Cs4Cd(BiCl6)2
Band gap: 3.2 eV

Bi4Ge3O12
Band gap: 4.1 eV

BiB2O4F
Band gap: 4.43 eV

Bi2O3 (α)
Band gap: 2.85 eV